OsAs2
Band gap: 0.9 eV

Ca2Os2O7
Band gap: 0.24 eV